Values from experiment

composition & method & value [eV per unit x] \\
\hline
PbSe (Fm-3m): Slope dEg/dx of the direct L-point band gap of rock-salt Pb1-xSnxSe with the fraction x of Pb replaced by Sn, on the Pb-rich side before band inversion. Negative means the gap narrows as Sn is added, by 8.9 meV per 1% of Pb replaced. From Strauss's empirical relation Eg = 0.13 + 4.5e-4 T/K - 0.89x eV & experiment & -0.89 \\